The valence and conduction bands of WO3 are separated by approximately 2.7 eV. With a forbidden gap of 3.6 eV, NaSbO3 is a wide-gap material. The valence and conduction bands of Ba2ZrTiO6 are separated by about 3.3 eV. The accepted value for the forbidden gap of AgCrO2 is around 1.68 eV.